Measured properties

- Bi2Se3 (R-3m, nanostructure, transient reflectance with band-filling lineshape fit, 10 K): band gap (lab-measured) 0.18 eV
- HfS1.6Se0.4 (P-3m1, optical absorption edge, 300 K): band gap (lab-measured) 1.73 eV
- Ga0.51In0.49P (F-43m, disordered zinc blende, spectroscopic ellipsometry, 300 K): band gap (lab-measured) 1.9 eV
- BaCu3InS4 (Ama2, UV-vis diffuse reflectance): band gap (lab-measured) 2.02 eV
- KAg3Se2 (C2/m, powder, UV-vis spectroscopy): band gap (lab-measured) 1.0 eV
- Cu1.10Ga1.09Ge0.91S4 (I-42d, diffuse reflectance): band gap (lab-measured) 2.49 eV
- KF (Fm-3m): band gap (lab-measured) 10.9 eV
- LiGaSe2 (I-42d, powder, optical band gap): band gap (lab-measured) 3.4 eV
- BiSI (Pnma, band-edge photoluminescence peak at room temperature): band gap (lab-measured) 1.63 eV
- MoS1.9Te0.1 (R3m, film, Tauc plot from spectroscopic ellipsometry): band gap (lab-measured) 1.3 eV